For ScCuCa0.01O2, the bandgap is about 3.91 eV.

Another example is boron trioxide, with a bandgap of 9.0 eV.

The accepted value for the bandgap of NdCuTeO is about 2.26 eV.

How wide is the bandgap in tetratitanium heptaoxide? It's about 0.25 eV.

Consider erbium manganite (ErMnO₃), which has a bandgap of 1.6 eV.

GeO₂ (rutile) (Eg = 4.68 eV) is a wide-gap material.